Table 4. Bandgap of some solids
Material	E_g (eV)
CeAuAl₃	0
AuTl₂	0